Mg10Ir19B16 has no forbidden gap: it is a metal.

CsMgI3's forbidden gap is 4.8 eV.

The forbidden gap of Li2MgSnSe4 is around 2.62 eV.

Mg2Ge (Eg = 0.54 eV) is a semiconductor.

Mg3P2 is a semiconductor whose forbidden gap is 1.6 eV.

For MgCu2, the forbidden gap is zero.

MgSe is characterized by a forbidden gap of about 4.05 eV.

CeMg2Cu9 is a metal, with no forbidden gap.

The forbidden gap in LiLaMgWO6 amounts to 3.7 eV.

It takes about 3.06 eV to lift an electron across the forbidden gap of K2Mg0.5Zn2.5Se4.